The band gap in K3WO3F3 amounts to 4.3 eV.

The conduction band of NaNbO3 lies 3.4 eV above its valence band.

Ag2Mo2O7 is known to have a band gap of 2.63 eV.

The accepted value for the band gap of Sr4Ta2O9 is 4.81 eV.

How wide is the band gap in La3SnGa5O14? It's about 4.6 eV.

Eu2O3's band gap is approximately 4.3 eV.

With a band gap of approximately 2.94 eV, Ca2PbO4 is a semiconductor.

Ba0.5Sr0.5Nb2O6 ($E_g$ = 3.4 eV) is a wide-gap material.

How wide is the band gap in Zn2GeO4? It's about 4.68 eV.

For K2Ce(PO4)2, $E_g$ = 2.46 eV.